Table 7. Band-gap energy of some solids
Material	Eg (eV)
Cs4MnSb2Cl12	2.98
lithium chloride (LiCl)	9.4
Hg7InS6Cl5	2.54
CsPbBr2.1Cl0.9	2.47
dysprosium oxide chloride	5.72
mercury(II) chloride	4.4
CsPbBr0.6Cl2.4	2.79
CsTl0.84Cl3	2.5
CsPb2Cl0.93Br4.07	3.88
cobaltous chloride (CoCl2)	3.35